The bandgap is 1.41 eV for Gd2CuO4, 3.25 eV for CsBa2Nb3O10, 2.29 eV for Li2PdO3, 4.6 eV for LaMg0.6667Ta0.3333O3, 3.6 eV for Ba2CaWO6 and 1.21 eV for YMn2O5.